Barium fluoride (BaF2) is an insulator. Its band gap is 10.59 eV. Ba2Cd2Cu2S5 has a 2.21 eV band gap. How wide is the band gap in Ba3Sc1.5In0.5O5Cu2S2? It's around 2.8 eV. Ba5In4Te4S7 has a 2.13 eV band gap. Consider BaFe2Se3, which has a band gap of 0.25 eV. The accepted value for the band gap of Cu2BaSnSeS3 is around 1.8 eV. Barium silicide exhibits a band gap of 1.3 eV. Consider BaNbO2N, which has a band gap of 1.7 eV. Consider barium digermanide (BaGe2), which has a band gap of 1.0 eV. Another example is Ba2AlSbS5, with a band gap of 2.57 eV.